CsHgYSe₃
Band gap: 2.54 eV

La₄Se₃O₄
Band gap: 1.89 eV